IrSi₃As₃
Energy gap: 1.2 eV

Ho₂Al₃Si₂
Energy gap: 0 eV